The band gap of LaFS0.51Se0.49 is 2.35 eV. NaHfCuSe₃ exhibits a band gap of 1.3 eV. For SnS1.76Se0.24, the band gap is 1.95 eV. $E_g$(TiSe₂) = 0.08 eV. Cs₅P₅Se₁₂ is a semiconductor whose band gap is 2.17 eV. What is the band gap of CsNi₂Se₂? It has none, as it is a metal. LiH₃(SeO₃)₂ is characterized by a band gap of 4.9 eV. RhSeCl is a semiconductor with a band gap of around 1.4 eV. The conduction band of ZnGa₂Se₄ lies approximately 2.2 eV above its valence band. What is the band gap of LaS0.254Se0.746F? It is about 2.28 eV.